Experiments find that ThIr (Cmcm) has a superconducting temperature of 0.37 K.

Experiment gives LaRu2P2 (I4/mmm, by magnetisation measurements, on single crystals) a superconducting temperature of 4.1 K.